Laboratory data

Q: What linear thermal expansion coefficient has been measured for SrZrO3 (Pnma, powder, orthorhombic perovskite, along c, 295 to 953 K)?
A: 12.09 10⁻⁶/K.

Q: What linear thermal expansion coefficient has been measured for Al2SiO5 (Pnma, along c, 298 to 1273 K)?
A: 2.1 10⁻⁶/K.

Q: What linear thermal expansion coefficient has been measured for Nd0.01Yb0.99VO4 (I41/amd, along c, 295 K)?
A: 8.7 10⁻⁶/K.

Task: give the experimental result for PbMoO4 (I41/a, in the basal plane, 303 K).
Answer: linear thermal expansion coefficient 10 10⁻⁶/K

Q: What linear thermal expansion coefficient has been measured for Ga2O3 (C2/m, powder, 295 K)?
A: 3.65 10⁻⁶/K.

Task: give the experimental result for Fe0.9934Ti0.0018Mn0.0028S1.002 (P4/nmm, in the basal plane, 293 to 453 K).
Answer: linear thermal expansion coefficient 13.6 10⁻⁶/K

Q: What linear thermal expansion coefficient has been measured for BaCO3 (Pnma, powder, along c, 298 to 1067 K)?
A: 4.1 10⁻⁶/K.

Q: What linear thermal expansion coefficient has been measured for Co3V2O8 (Cmce, 295 K)?
A: 7.5 10⁻⁶/K.

Task: give the experimental result for YbVO4 (I41/amd, powder, 303 to 1173 K).
Answer: linear thermal expansion coefficient 6.29 10⁻⁶/K

Task: give the experimental result for Zr2Co0.784Ni0.216 (I4/mcm, 303 to 573 K).
Answer: linear thermal expansion coefficient 12.3 10⁻⁶/K

Q: What linear thermal expansion coefficient has been measured for WSe2 (P63/mmc, monolayer, hexagonal layered, in the basal plane, 291 to 837 K)?
A: 3.5 10⁻⁶/K.

Task: give the experimental result for BaRuO3 (R-3m, 9-layer polytype, powder, along c, 323 to 873 K).
Answer: linear thermal expansion coefficient 12.3 10⁻⁶/K

Q: What linear thermal expansion coefficient has been measured for MgSiN2 (Pna21, powder, along a, 300 K)?
A: 3.7 10⁻⁶/K.

Task: give the experimental result for BaZrO3 (Pm-3m, polycrystal, 96% dense, 298 to 1273 K).
Answer: linear thermal expansion coefficient 7.72 10⁻⁶/K

Task: give the experimental result for HgS (P3221, along c, 293 to 473 K).
Answer: linear thermal expansion coefficient 18.8 10⁻⁶/K

Task: give the experimental result for KBF4 (Pnma, powder, 293 to 548 K).
Answer: linear thermal expansion coefficient 71.7 10⁻⁶/K